Forbidden gap
- W₅Si₃: 0 eV
- C₂ReW: 0 eV
- La₃WO₆Cl₃: 3.84 eV
- CsTi0.5W1.5O6: 3.5 eV